Nb3Al (Pm-3n, polycrystal, McMillan) by measurement -> electron–phonon coupling constant 1.1